| Crystal | E_g (eV) |
|---|---|
| Mn2As4H32S16N8 | 2.31 |
| Mn4Ta2O9 | 3.5 |
| manganese(III) oxide (Mn2O3) | 0.45 |
| Ba2MnO2Ag1.86Se2 | 1.18 |